Table 4. Energy gap of some solids
Material	Eg (eV)
Be3Al2Si6O18	8.9
(Al0.17Ga0.83)2O3	4.98